Band gap
- Bi1.5Sb0.5YO4Cl: 2.1 eV
- BaO: 4.0 eV
- CaFe2O4: 1.9 eV
- Bi2ZnOB2O6: 3.03 eV